Cs2Tl2Cl6
Band gap: 2.5 eV

Tl3Bi3(PS4)4
Band gap: 1.88 eV

Tl4SiSe4
Band gap: 1.7 eV

thallium thiogallate (TlGaS2)
Band gap: 2.45 eV

TlGaSn2Se6
Band gap: 1.86 eV

TlTaS3
Band gap: 0.78 eV